Ca2SnS4 is a semiconductor. Its bandgap is around 2.32 eV.

Take the bandgap of SnS1.76Se0.24 to be about 1.95 eV.

Na2BaSnS4 exhibits a bandgap of approximately 3.27 eV.

What is the bandgap of SnCu5? It has none, as it is a metal.

For Cu2HgSnSe4, the bandgap is 0.17 eV.

SnS1.25Se0.75 is a semiconductor. Its bandgap is approximately 1.71 eV.